BaGa₂SiSe₆
Gap: 2.88 eV

Mn₅SiB₂
Gap: 0 eV